| Material | $E_g$ (eV) |
|---|---|
| PrLuSe3 | 1.56 |
| Pr | 0 |
| Cs2PtBr6 | 1.88 |
| PrPt2B2C | 0 |
| Ta3Pt | 0 |
| BiPt | 0 |